| Compound | Forbidden gap (eV) |
|---|---|
| Cu2MnSnS4 | 1.59 |
| MnPS3 | 3.0 |
| PrMnO3 | 1.0 |
| Zn0.51Mn0.49Ga2Se4 | 2.38 |
| Ni2MnGa | 0 |
| BaMn2Sb2 | 0.41 |